Table 9. Forbidden gap of some solids
Material	Eg (eV)
Ti75Ta25	0
Ti0.993V0.007O2	3.18
Nb0.1Ti0.9	0
yttrium titanium oxysulfide	1.9
potassium hexatitanate	3.5
Sr0.95Ti0.95Cu0.05O3	3.27
TiRh	0
PbHg3Ti4O12	2.12
KTiNbO5	3.6
titanium(IV) nitride (Ti3N4)	0.93